Table 2. Bandgap of some solids
Material	Eg (eV)
Gd2TiZnO6	3.8
zinc diarsenide (ZnAs2)	0.92
K2ZnTe2	3.0
Sr2Ni0.6Zn0.4TeO6	3.8